Sr2ZnCu2(SO)2 has a band gap of about 2.7 eV. How wide is the band gap in Sr3Sc2Cu2Se2O5? It's 2.9 eV. Cu2SiS3 (E_g = 2.56 eV) is a semiconductor. Copper germanium sulphide possesses a band gap of around 1.59 eV.